Values from experiment

compound, source, value [%]
"ZrCoH3 (Cmcm, powder): Share of the deuterium atoms that sit on the minority 8e interstitial site with 10% of Co replaced by Ni (ZrCo0.9Ni0.1D3); down from 3.8% without Ni", experimental, 2.8
"SrTiO3 (Pm-3m, surface, (100) face, cubic perovskite): SrO termination, change of interlayer distance d12, percent of bulk lattice constant", experimental, -5
"Cu(IrS2)2 (Fd-3m, powder): Compression of cubic spinel CuIr2S4 between ambient pressure and a hydrostatic pressure of 1.3 GPa at room temperature, the limit of the cubic phase (positive means the cell shrinks; the source calls it a compression and compares it with a volume decrease)", experimental, 0.8
"CuGeO3 (Pmma, powder, 78 K): Relative change of the distance from Mn on a Cu site to its two nearest Cu neighbours along the chain, against the host's Cu-Cu distance (2.94 A), in CuGeO3 with 1.5% Mn, by EXAFS at 78 K; positive means longer; uncertainty 0.6 percentage points", experimental, 1.6
"Co (P63/mmc, surface, (10-10) face, hcp): contraction of first layer spacing d12 relative to truncated bulk, termination A", experimental, 12.8
"CaF2 (Fm-3m, film): Percentage by which the lattice constant of an epitaxial Ca1-xMgxF2 film on Si(111) is smaller than that of silicon, with about 20% of the Ca replaced by Mg (positive means smaller than Si). Pure CaF2 is 0.6% larger than Si at room temperature, so Mg shrinks the lattice; further Mg gives no more shrinkage because the film phase-separates", experimental, 1.5
"FeSe (Cmme, powder, 16 K): Shortening of the interlayer Se-Se contact on compression to 7.5-9.0 GPa at 16 K, saturating above 7.5 GPa (positive means shorter)", experimental, 9.8
"SiB3 (Imma, 100 K): Expansion of lattice constant c (about 6.2 Å) relative to undoped β-SiB3 when Ge replaces 19.4% of the Si atoms (not B); positive is longer", experimental, 0.09
"GaAgO2 (R-3m, 3-layer polytype, powder, 295 K): Relative contraction of the a lattice constant of delafossite AgGaO2 when hydrostatic pressure rises from 1.7 to 9.7 GPa at room temperature (positive means a shrinks)", experimental, 1.59
"Te2Pd (P-3m1): Decrease of the unit-cell volume between ambient pressure and 27 GPa, as a percentage of the ambient volume; positive means the cell shrinks", experimental, 17.6
"NaFeAs (P4/nmm, powder, 298 K): Approximate contraction of the in-plane lattice constant a when 20% of the Fe in NaFeAs is replaced by Co, relative to undoped NaFeAs (positive means a shrinks)", experimental, 0.1
"YTaO4 (C2/c, powder, C2/c setting): Size (unsigned) of the relative change in c of the authors' I2/a cell (not the C2/c setting), the largest of the three axes, on replacing all Ta by Nb, from YTaO4 to YNbO4; the change is nearly linear in Nb content", experimental, 0.517
"SiC (F-43m, 3-layer polytype, powder): Approximate relative change of the cubic lattice constant a of 3C-SiC on heavy boron doping to a Hall hole concentration of about 1.91e21 cm-3 (positive is expansion): from 4.3575(3) A in the starting powder to 4.3618(4) A after sintering with boron, which the authors take to sit on the carbon site", experimental, 0.1
"GaN (P63mc, 6-layer polytype, film): Strain of the GaN layers along the [11-20] stacking direction, relative to bulk GaN (positive is expansion), in a (11-20) GaN/AlN multilayer with 2 nm GaN wells and about 10 nm AlN barriers; c is clamped by the SiC substrate (-2.8% in GaN)", experimental, 1.6
"ReB2 (P63/mmc, film): Relative change of the lattice constant c (negative = contraction) on dissolving 3.5 at.% Al in a sputtered ReB2 film, (Re0.67Al0.10)B2 against Al-free Re0.85B2. The authors write Al on the Re sublattice, not on B sites; the site was not measured", experimental, -0.31
"PbF2 (Fm-3m, powder): Decrease in volume when PbF2 changes from fluorite (beta) to cotunnite (alpha, Pnma) at 0.61 GPa (positive means Pnma is smaller)", experimental, 8.5
"Si (Fd-3m): Share of the one unpaired electron of dilute, neutral off-centre substitutional N in silicon that sits on the N atom itself", experimental, 7
Te2Mo (P21/m): Approximate decrease in the in-plane a lattice constant (6.3279 A at ambient) of monoclinic 1T'-MoTe2 from ambient pressure to 30.5 GPa (positive = contraction; the pressure medium freezes above about 10 GPa), experimental, 5
"TaTe4Ir (Pmn21, 295 K): Contraction of the in-plane lattice constant a (chain direction) of TaIrTe4 between ambient pressure and 23.3 GPa of quasi-hydrostatic pressure (not biaxial strain), relative to the ambient value; positive means shorter", experimental, 4
"NiS (R3m): Relative volume increase when NiAs-type (P63/mmc) NiS transforms to R3m millerite, at ambient temperature (positive: millerite is larger), as measured by Merker (1974)", experimental, 2.3
"Cr2FeS4 (Fd-3m): Approximate volume reduction of FeCr2S4 at the first-order transition from cubic spinel to the monoclinic Cr3S4-type phase at 7-10 GPa on compression, additional to the 1% isostructural drop (positive means the volume shrinks)", experimental, 12
"Li (Im-3m, 298 K): Size of the volume drop of Li on going from bcc to fcc at the pressure-induced transition (near 7.5 GPa, 298 K); positive means fcc has the smaller volume. Uncertainty 0.03 percentage points", experimental, 0.16
"BN (P63/mmc, powder): Reduction of the in-plane lattice constant a of hexagonal BN between 0 and about 10 GPa of hydrostatic pressure at room temperature, as a percentage of its ambient value; positive means contraction", experimental, 0.7
"CuBiSeO (P4/nmm, polycrystal, 295 K): Decrease of the spacing along c between the Bi plane and the chalcogen plane when all the Se in BiCuSeO is replaced by S (BiCuSeO to BiCuSO; positive means closer)", experimental, 4.5